AgBr0.75I0.25 exhibits an energy gap of approximately 2.45 eV. The energy gap of AgGaTe2 is approximately 1.32 eV. KAg3Se2 has a 1.0 eV energy gap. For AgInO2, the energy gap is 1.92 eV.